Task: give the experimental result for C9H15N6PbBr5 (P1, phase III, triclinic single-chain, 100 K).
Answer: unit cell a = 5.972 Å, b = 9.4 Å, c = 9.475 Å

Q: What unit cell has been measured for CrPb2O5 (C2/m)?
A: 15.86 Å³ per atom.

Task: give the experimental result for EuTm2O4 (Pnma, powder).
Answer: unit cell b = 3.378 Å

Task: give the experimental result for CaCd2As2 (P-3m1).
Answer: unit cell a = 4.391 Å, c = 7.184 Å, 23.99 Å³ per atom

Q: What unit cell has been measured for TaS2 (P63/mmc, film, 1 layer, 5 K)?
A: a = 3.37 Å.

Task: give the experimental result for AgSn4Te5 (Fm-3m, 295 K).
Answer: unit cell a = 6.177 Å

Q: What unit cell has been measured for EuB2O4 (Pbcn, powder)?
A: b = 4.343 Å.

Q: What unit cell has been measured for Al0.948N0.844O0.156 (P63mc, film)?
A: c = 4.95 Å.

Q: What unit cell has been measured for BaGe4O9 (P3)?
A: a = 11.61 Å, c = 4.74 Å, 13.17 Å³ per atom.

Q: What unit cell has been measured for Sb2S3 (Pnma)?
A: a = 11.314 Å, b = 3.837 Å, c = 11.234 Å.

Q: What unit cell has been measured for TiO2 (I41/amd, powder)?
A: a = 3.787 Å, c = 9.547 Å.

Q: What unit cell has been measured for Gd2InGe2 (P4/mbm, 120 K)?
A: a = 7.339 Å, c = 4.23 Å.